UCo2 is a metallic conductor, and has no band gap.

The band gap of UPb3 is 0 eV, as it is metallic.

USn3 is a metallic conductor, and has no band gap.

What is the band gap of As4U3? It has none, as it is a metal.

UCoGa5 is a metallic conductor, and has no band gap.

For UPt2Ge2, the band gap is zero.

UIr2Zn20 has no band gap: it is a metal.

UNi2Ga has a band gap of 0 eV. It is a metal.

The band gap of UIr is 0 eV, as it is metallic.

UB2C is a metallic conductor, and has no band gap.